In the laboratory, KMgPO4 (P21/c, 295 K) shows a unit cell of a = 8.55 Å, b = 5.08 Å, c = 19 Å.
In the laboratory, Li3FeN2 (Ibam, powder) shows a unit cell of a = 4.87 Å, b = 9.68 Å, c = 4.79 Å.
According to lab measurements, GaH5C2SI3 (P21/c, 120 K) has a unit cell of 21.6 Å³ per atom.
In the laboratory, BaSO4 (Pnma, powder) shows a unit cell of a = 8.87 Å, b = 5.45 Å, c = 7.15 Å.
In the laboratory, MgSnAu (F-43m) shows a unit cell of a = 6.41 Å, 21.9 Å³ per atom.
In the laboratory, TiFe0.98Al0.02 (Pm-3m) shows a unit cell of a = 2.98 Å.
According to lab measurements, FeNiPt6 (Pm-3m) has a unit cell of a = 3.84 Å.
In the laboratory, Na2Se (Fm-3m) shows a unit cell of a = 6.82 Å, 26.5 Å³ per atom.
According to lab measurements, GeS (Pnma, orthorhombic layered, 300 K) has a unit cell of a = 10.49 Å, b = 3.64 Å, c = 4.3 Å.
According to lab measurements, YCo3B2 (P6/mmm) has a unit cell of a = 5.03 Å, c = 3.04 Å, 11.1 Å³ per atom.
In the laboratory, Ba3NaIrO6 (R-3c) shows a unit cell of a = 10.13 Å, c = 11.9 Å, 16.0 Å³ per atom.
According to lab measurements, KSn3Au3 (Pmmn, 293 K) has a unit cell of a = 4.66 Å, b = 7.66 Å, c = 9.27 Å, 23.6 Å³ per atom.
According to lab measurements, Ho4Si2S3O7 (I41/amd) has a unit cell of a = 11.67 Å, c = 13.59 Å, 14.5 Å³ per atom.
In the laboratory, GdMn2O5 (Pbam, orthorhombic Pbam, 300 K) shows a unit cell of c = 5.69 Å.
According to lab measurements, PbCl2 (Pnma) has a unit cell of a = 7.61 Å, b = 4.53 Å, c = 9.03 Å.
In the laboratory, LiGeBO4 (I-4, powder) shows a unit cell of a = 4.51 Å.
In the laboratory, CdSb6S8I4 (P-1) shows a unit cell of 28.4 Å³ per atom.
In the laboratory, SiH17S3N5 (P-1, 123 K) shows a unit cell of 10.4 Å³ per atom.
In the laboratory, Sr0.9La0.1CuO2 (P4/mmm) shows a unit cell of a = 3.95 Å, c = 3.41 Å.
In the laboratory, Ti4Cu2O (Fd-3m) shows a unit cell of a = 11.44 Å, 13.4 Å³ per atom.
In the laboratory, BaPt2Sb2 (C2/m, polycrystal, 295 K) shows a unit cell of a = 6.7 Å, b = 6.75 Å, c = 10.47 Å.
According to lab measurements, RePOCl8 (Pnma) has a unit cell of a = 16.29 Å, b = 7.91 Å, c = 8.77 Å, 25.7 Å³ per atom.
According to lab measurements, Dy2Ge2O7 (Fd-3m, powder) has a unit cell of a = 9.93 Å.
In the laboratory, Bi2YO4Cl (P4/mmm, powder) shows a unit cell of a = 3.85 Å, c = 8.88 Å.
In the laboratory, C3N4 (P63/m) shows a unit cell of a = 18.98 Å, c = 2.41 Å.
In the laboratory, GdBi (Fm-3m, rock salt) shows a unit cell of a = 6.32 Å.
In the laboratory, CsLi2Gd4B5O15 (P2/c, 295 K) shows a unit cell of 12.4 Å³ per atom.
In the laboratory, BaGe3 (P63/mmc, powder, 293 K) shows a unit cell of a = 6.83 Å, c = 5.03 Å.
According to lab measurements, BaIF (P4/nmm) has a unit cell of c = 7.96 Å.
According to lab measurements, Ba3SbFe3Ge2O14 (P321, powder, 295 K) has a unit cell of a = 8.62 Å, c = 5.27 Å.
According to lab measurements, FeAl2O4 (Fd-3m, polycrystal, 295 K) has a unit cell of a = 8.13 Å.
In the laboratory, K5Tl3O (Cmcm, 273 K) shows a unit cell of a = 8.38 Å, b = 32.1 Å, c = 8.86 Å, 33.1 Å³ per atom.